The gap is 3.12 eV for Ba2SrSc2Cu2S2O5 and 0 eV for Re2Sc.